What is the band gap of LaPt₃Si? It has none, as it is a metal. LaOI possesses a band gap of about 4.82 eV. The band gap is 9.7 eV in LaF₃, against 2.2 eV in La₅Ti₂AgS₅O₇. The band gap of La₄InSbS₉ is approximately 2.07 eV. Another example is CsZnLaTe₃, with a band gap of 2.12 eV. The conduction band of LaOBr lies approximately 5.35 eV above its valence band. La₇Pd₃ has a band gap of 0 eV. It is a metal. La₂O₂SO₄ is an insulator. Its band gap is around 5.3 eV. E_g(Sr0.97La0.03TiO3) = 3.12 eV.